lead chloride fluoride (PbClF)
Band gap: 5.2 eV

LaFS0.81Se0.19
Band gap: 2.53 eV

lanthanum(III) fluoride
Band gap: 9.7 eV

SmSF
Band gap: 2.53 eV

Sr3Ti2O5F4
Band gap: 3.51 eV

cerium fluorosulfide (CeSF)
Band gap: 2.08 eV

barium magnesium fluoride
Band gap: 9.5 eV

yttrium oxide fluoride
Band gap: 7.2 eV

barium bromide fluoride
Band gap: 8.3 eV

K3WO3F3
Band gap: 4.3 eV